Some typical values of the band gap are 0.12 eV for GaNb4Se8, 2.58 eV for Tl3NbS4, 0.13 eV for GaNb4S8 and 0 eV for NbGe2.